The accepted value for the forbidden gap of BiBr is approximately 0.22 eV.

Bi2TeSe2 has a forbidden gap of 0.25 eV.